What is the forbidden gap of CaIrSi3? It has none, as it is a metal.

SiB3 possesses a forbidden gap of 2.0 eV.

TbCo9Si4 is a metallic conductor, and has no forbidden gap.

ScSi has no forbidden gap: it is a metal.

CeIr2Si2 is a metal, with no forbidden gap.

The valence and conduction bands of Cd4SiS6 are separated by approximately 2.75 eV.